compound, source, unit cell
"CrH10C2N2Cl2O3 (P21/c, 293 K)", measured, 10.71 Å³ per atom
"KAgH24C16N4O12 (I4/m, 100 K)", measured, "a = 11.554 Å, c = 8.42 Å, 9.69 Å³ per atom"
"Sr3Cr2O8 (C2/c, powder, monoclinic orbitally ordered phase, 1.6 K)", measured, "a = 9.664 Å, b = 5.544 Å, c = 13.788 Å"
"Fe5SiB2 (I4/mcm, powder, tetragonal Cr5B3 type, 20 K)", measured, "a = 5.541 Å, c = 10.339 Å"
"C10H18 (P21/c, powder, 100 K)", measured, a = 5.264 Å
ErAl2 (Fd-3m), measured, a = 7.791 Å
"Ba2La2NiW2O12 (R-3, powder, 295 K)", measured, "a = 5.662 Å, c = 27.366 Å"
"TiCoSb (F-43m, ceramic, half-Heusler, MgAgAs type, 300 K)", measured, a = 5.882 Å
"TiO2 (I41/amd, nanostructure)", measured, "a = 3.785 Å, c = 9.514 Å"
PrNi5 (P6/mmm), measured, a = 4.957 Å
"MnAs (P63/mmc, hexagonal NiAs-type, 300 K)", measured, "a = 3.719 Å, c = 5.702 Å"
BaC2S2N2 (C2/c), measured, 21.29 Å³ per atom